Measured properties

LiFeAs (P4/nmm, 90 K) | experimental | unit cell a = 3.77 Å, c = 6.32 Å
BaBiO3 (C2/m) | experimental | unit cell 16.4 Å³ per atom